E_g(TaAgSe2O7) = 3.55 eV. Consider divanadium trioxide, which has a band gap of around 0.6 eV.